The bandgap is 0 eV for Cs, 2.79 eV for CsPbBr0.6Cl2.4, 2.0 eV for Cs2O, 1.07 eV for Cs2ZnGe3Te8, 4.4 eV for CsNdTa2O7 and 3.0 eV for CsHgBr3.